{"formula": "C12H28NiP2Se4 (P21/c, 100 K)", "source": "measured", "unit cell": "b = 10.935 Å"}
{"formula": "ZnH8C2O8 (P3121, 173 K)", "source": "measured", "unit cell": "a = 7.42 Å, c = 12.11 Å, 10.13 Å³ per atom"}
{"formula": "C16H8Cl2N2O2 (P21/c)", "source": "measured", "unit cell": "a = 13.317 Å, b = 4.54 Å, c = 11.853 Å"}
{"formula": "K(BH)3 (Fm-3m)", "source": "measured", "unit cell": "a = 8.839 Å"}
{"formula": "CeCrGe3 (P63/mmc, 295 K)", "source": "measured", "unit cell": "a = 6.15 Å, c = 5.722 Å, 18.74 Å³ per atom"}
{"formula": "NiRe2O6 (P42/mnm, 295 K)", "source": "measured", "unit cell": "a = 4.731 Å, c = 2.846 Å"}
{"formula": "KEu2Si4O10F (P21/c)", "source": "measured", "unit cell": "14.60 Å³ per atom"}
{"formula": "CHN2 (P21/c, 100 K)", "source": "measured", "unit cell": "10.18 Å³ per atom"}
{"formula": "NH19CoC4P2O13 (P-1, 293 K)", "source": "measured", "unit cell": "9.29 Å³ per atom"}
{"formula": "CuH6Pb4S2O14 (P-1)", "source": "measured", "unit cell": "12.11 Å³ per atom"}
{"formula": "Ag3P11 (Cm)", "source": "measured", "unit cell": "20.31 Å³ per atom"}
{"formula": "C2H6O6 (P21/c, powder, 298 K)", "source": "measured", "unit cell": "b = 3.607 Å"}
{"formula": "MnNiSb (F-43m)", "source": "measured", "unit cell": "a = 5.927 Å"}
{"formula": "Ca4Bi6O13 (Amm2)", "source": "measured", "unit cell": "a = 7.206 Å"}
{"formula": "Na7In3Se8 (P-1)", "source": "measured", "unit cell": "26.41 Å³ per atom"}
{"formula": "Gd2Al3Ge4 (Cmce, polycrystal)", "source": "measured", "unit cell": "a = 5.958 Å, b = 14.864 Å, c = 7.762 Å"}
{"formula": "MnH11C5NO6 (Cc)", "source": "measured", "unit cell": "9.50 Å³ per atom"}
{"formula": "LiNb0.07Ta0.93O3 (R3c)", "source": "measured", "unit cell": "a = 5.152 Å, c = 13.782 Å"}
{"formula": "MnHg(SeCN)4 (I-4)", "source": "measured", "unit cell": "c = 4.58 Å"}
{"formula": "GdAgSb2 (P4/nmm, polycrystal)", "source": "measured", "unit cell": "a = 4.295 Å, c = 10.5 Å"}
{"formula": "TbTl3 (Pm-3m)", "source": "measured", "unit cell": "a = 4.679 Å, 25.61 Å³ per atom"}
{"formula": "CuS (P63/mmc, 55 K)", "source": "measured", "unit cell": "a = 3.782 Å, c = 16.29 Å, 16.82 Å³ per atom"}
{"formula": "Sb2S2O (P-1)", "source": "measured", "unit cell": "a = 8.142 Å, b = 10.697 Å, c = 5.784 Å"}
{"formula": "Ni3Mo2SeO11 (P-1, 293 K)", "source": "measured", "unit cell": "11.78 Å³ per atom"}